How wide is the band gap in SiSe2? It's 2.4 eV. How wide is the band gap in Cu2ZnSn0.8Si0.2Se4? It's 1.3 eV. What is the band gap of UPt2Si2? It has none, as it is a metal. ReSi2 is characterized by a band gap of 0.13 eV. CePt3Si is a metal, with no band gap. Be3Al2Si6O18's band gap is about 8.9 eV.